Some typical values of the forbidden gap are 0 eV for AuGa, 0 eV for Zr3Au, 0 eV for AuZn, 2.78 eV for K2Au2SnS4, 0.6 eV for AuSe, 0 eV for AuSn, 0 eV for Au3Cu, 2.5 eV for CsAu, 0.77 eV for AuIn5Te8 and 0 eV for AuIn.